Take the band gap of Li2B4O7 to be around 10.1 eV.

For LiTaO3, $E_g$ = 4.7 eV.

LiMgN exhibits a band gap of 3.3 eV.

LiGa2Ir is a metal ($E_g$ = 0 eV).